| Material | Eg (eV) |
|---|---|
| La3Pt4 | 0 |
| LaNi2 | 0 |
| LaGaO3 | 4.4 |
| LaWN3 | 1.2 |